LaCo2P2
Band-gap energy: 0 eV

Rh3La7
Band-gap energy: 0 eV

CaLa2Ti3O10
Band-gap energy: 3.4 eV

LaCrO3
Band-gap energy: 3.21 eV